Bandgap
- CuTlTe₂: 0.9 eV
- CuTeCl: 1.4 eV
- Te₂Br: 0.6 eV
- Bi0.3Sb1.7Te3: 0.2 eV
- CoTe₂: 0 eV
- Sc₆FeTe₂: 0 eV